Values from experiment

## Sr0.415Ca0.585SiO3 (C2/c, at 589 nm, least principal value)
Experimental results
refractive index: 1.606

## Cs2PtCl6 (Fm-3m, on a powder)
Experimental results
refractive index: 1.757